CaTeO3 (P-1, 200 K) | measured | unit cell 16.41 Å³ per atom